Table 2. Band gap of some solids
Material	E_g (eV)
Sr2MgSi2O7	7.0
MgAl	0
Mg3(VO4)2	3.85
Mg2Cu	0
MgB2	0
Cd0.45Mg0.55Se	2.82